TmSbPd has an energy gap of 0.09 eV.

LaPd2As2 is a metallic conductor, and has no energy gap.

For YbPdCu4, the energy gap is zero.

Pd3P has an energy gap of 0 eV. It is a metal.

SrPd2Ge2 is metallic, so its energy gap is 0 eV.

PdPAs (E_g = 0.45 eV) is a narrow-gap material.